Experimental results

Q: What unit cell has been measured for Rb3SiF7 (P4/mbm)?
A: a = 7.959 Å, c = 5.823 Å, 16.77 Å³ per atom.

Task: give the experimental result for C6H7P3O3N3Cl3F6 (Cc, 120 K).
Answer: unit cell 13.01 Å³ per atom

Task: give the experimental result for Co0.8Zn0.2Fe2O4 (Fd-3m).
Answer: unit cell a = 8.4 Å

Q: What unit cell has been measured for CaCd2As2 (P-3m1)?
A: a = 4.391 Å, c = 7.184 Å.

Task: give the experimental result for Na2ThP2O8 (C2/c).
Answer: unit cell 12.34 Å³ per atom

Q: What unit cell has been measured for HfNbTaTiZr (Im-3m)?
A: a = 3.409 Å.

Task: give the experimental result for AgBiSe2 (R-3m).
Answer: unit cell a = 4.165 Å, c = 19.793 Å, 24.77 Å³ per atom

Q: What unit cell has been measured for CeBS3 (Pna21, 300 K)?
A: a = 7.606 Å, b = 6.018 Å, c = 8.931 Å.

Task: give the experimental result for V2Cu2O7 (P-1).
Answer: unit cell 12.24 Å³ per atom

Task: give the experimental result for Cr0.72Ru0.28 (Pm-3n).
Answer: unit cell a = 4.679 Å

Task: give the experimental result for NaUO3 (Pnma).
Answer: unit cell a = 5.905 Å, b = 8.278 Å, c = 5.774 Å, 14.11 Å³ per atom

Q: What unit cell has been measured for AgPb12SbTe14 (Fm-3m, NaCl-type (rock salt), Ag/Sb/Pb disordered on cation site)?
A: a = 6.425 Å.

Task: give the experimental result for CoH16C5N4ClO3 (Pca21).
Answer: unit cell a = 10.754 Å, b = 11.084 Å, c = 8.564 Å, 8.51 Å³ per atom

Q: What unit cell has been measured for EuPd1.908Au0.092Si2 (I4/mmm, 295 K)?
A: a = 4.245 Å, c = 9.869 Å.

Q: What unit cell has been measured for Cs2Ge2S5 (C2/c, 294 K)?
A: 31.46 Å³ per atom.

Q: What unit cell has been measured for K2P3H5O11 (C2/c)?
A: 12.61 Å³ per atom.

Q: What unit cell has been measured for Ti7O13 (P-1)?
A: 10.52 Å³ per atom.

Task: give the experimental result for InTe (Fm-3m, 298 K).
Answer: unit cell a = 6.177 Å

Q: What unit cell has been measured for Rb (Im-3m, 77 K)?
A: a = 5.609 Å, 88.23 Å³ per atom.

Task: give the experimental result for C4H9O3N (P212121, 100 K).
Answer: unit cell a = 6.388 Å, b = 8.213 Å, c = 10.721 Å, 8.27 Å³ per atom

Q: What unit cell has been measured for Sr2SnSe5 (P21212, 293 K)?
A: a = 12.057 Å, b = 16.583 Å, c = 8.639 Å, 26.99 Å³ per atom.

Q: What unit cell has been measured for NiTe (P63/mmc)?
A: a = 3.955 Å, c = 5.359 Å, 18.15 Å³ per atom.

Q: What unit cell has been measured for Na2Te (Fm-3m)?
A: a = 7.314 Å, 32.60 Å³ per atom.

Task: give the experimental result for GdMgPb (I4/mmm, powder, 295 K).
Answer: unit cell a = 4.444 Å, c = 16.045 Å